The bandgap of EuAuSb is 0 eV, as it is metallic. Another example is Eu(ZnAs)2, with a bandgap of 1.12 eV.